Experimental results

composition, source, value [muB per formula unit]
"FeCo2Si (Fm-3m, film): Saturation moment per formula unit, extrapolated to 0 K, of an L21 Co2FeSi film with an estimated 15-20% disorder between the Fe and Si sites (from X-ray superlattice intensities). It is lower than the 6 muB of well-ordered bulk, which the authors think is likely caused by the incomplete L21 order", experimental, 5
"Mn3Ga (I4/mmm, film, 300 K): Net moment at 300 K of a (001) Mn3Ga film under biaxial in-plane tension (not uniaxial) from a Cr buffer (nominal mismatch 4.2%, c shortened to 696 pm): the same as the 0.81 of a film grown on MgO at the same temperature with a bulk-like c of 707 pm. Another layer on Cr (c = 700 pm) gave 1.30, which the authors ascribe to disorder", experimental, 0.81
"AlFe3 (Fm-3m, powder, 300 K): Saturation moment per formula unit at 300 K with one Fe in three replaced by Ni (Fe2NiAl, Ni mostly on the sites with 4 Fe and 4 Al neighbours), down from 5.00 muB for Fe3Al in the same study", experimental, 4
"Zn(CrS2)2 (Fd-3m, 1.5 K): Saturation moment per ZnCr2S4 formula unit (two Cr atoms) with all Cr spins forced parallel by a 47 T field at low temperature; given as close to 6 muB. The zero-field state is antiferromagnetic", experimental, 6